Reported measurements

[experimental] P (Cmce, at room temperature, by X-ray diffraction under pressure, on a powder): pressure derivative of the bulk modulus = 5.7